Bandgap
- Mg(SbO3)2: 4.05 eV
- sodium antimonide: 1.1 eV